With an energy gap of 1.87 eV, CuGaS0.5Se1.5 is a semiconductor. Lu2CoGa8 is a metal (Eg = 0 eV).